BaSn5 is metallic, so its bandgap is 0 eV. The bandgap in cadmium tin arsenide amounts to around 0.26 eV. Consider K2SnAs2S6, which has a bandgap of 1.89 eV. Cadmium tin phosphide is a semiconductor with a bandgap of about 1.17 eV. Another example is Pb2.2Sn0.8O4, with a bandgap of about 2.5 eV. The accepted value for the bandgap of tritin tetraoxide (Sn3O4) is 2.9 eV.